The band-gap energy is 0.6 eV for Te2Br, 2.7 eV for Hg3Te2Br2, 2.5 eV for AsSBr and 2.47 eV for Cs3Bi0.96Sb1.04Br9.